With a band gap of around 2.2 eV, copper divanadate (Cu2V2O7) is a semiconductor. Consider Cu0.65Ga0.615Ge0.375S2, which has a band gap of 2.36 eV. Cu2HgSnSe4 has a band gap of 0.17 eV. The conduction band of Cu0.2Ag0.8InTe2 lies about 0.93 eV above its valence band.